Na8Eu2(Ge2S6)2
Band gap: 2.15 eV

NaHfCuS3
Band gap: 1.5 eV